Table 8. Band gap of some solids
Material	E_g (eV)
cesium chloride	8.3
Zn2NCl	3.21